Measured properties

formula, source, magnetic order
"EuRh2Si2 (I4/mmm, of the Eu moments, incommensurate, with k = (0, 0, 0.79), at low temperature, for Eu)", lab-measured, antiferromagnetic
"VOCl (Pmmn, doubling all three axes, at 2 K, by neutron diffraction, on a powder)", lab-measured, antiferromagnetic
"BaCo2GdO5 (P4/mmm, of the Co moments, down to 2 K, by SQUID magnetometry, on a single crystal, for Co)", lab-measured, antiferromagnetic
"PrTiGe (P4/nmm, of the Pr moments, in a sine-modulated pattern, by neutron diffraction, at low temperature, for Pr)", lab-measured, antiferromagnetic
"CaTcO3 (Pnma, by neutron diffraction)", lab-measured, antiferromagnetic
"TlFe3H6S2O14 (R-3m, k = (0, 0, 3/2))", lab-measured, antiferromagnetic
"Cu2As2O7 (C2/c, down to 2 K, by magnetisation and specific heat, on a single crystal)", lab-measured, antiferromagnetic
"AgCrO2 (R-3m, in a slightly modulated 120° pattern, by neutron diffraction, on a powder, at low temperature)", lab-measured, antiferromagnetic
"CaNi2 (Fd-3m, down to 2 K, by magnetisation and heat capacity, on a single crystal)", lab-measured, none
"CeRh3Si2 (Imma, powder, orthorhombic, pseudo-hexagonal)", lab-measured, antiferromagnetic
"GdGe2Pd2 (I4/mmm, at 5 K, from the magnetisation curve, on a polycrystal)", lab-measured, antiferromagnetic
"HoCrO4 (I41/a, by magnetic susceptibility, at low temperature)", lab-measured, antiferromagnetic